CaPd2Ge2 is metallic, so its band gap is 0 eV. Consider PbGa2GeS6, which has a band gap of 2.37 eV. UGe3 has a band gap of 0 eV. It is a metal. What is the band gap of Cs2ZnGe3Se8? It is approximately 2.31 eV. Cu2.06Zn1.02Ge0.57Si0.41Se4 is a semiconductor with a band gap of approximately 1.54 eV. What is the band gap of TaGeSi? It has none, as it is a metal.